| Crystal | E_g (eV) |
|---|---|
| Tl₃VS₄ | 1.8 |
| OV₃Zr₃ | 0 |
| YVO₃ | 1.7 |
| Na₃VS₄ | 2.1 |
| Te₂V₂O₉ | 2.0 |
| EuV₂BiO₈ | 2.64 |